Table 6. Bandgap of some solids
Material	E_g (eV)
CsTl0.84Cl3	2.5
CsTl0.9Cl3	2.5
Ca₂FeClO₃	2.19
SrBiClO₂	3.5
Hg₃Se₂Cl₂	3.2
lead chlorofluoride	5.2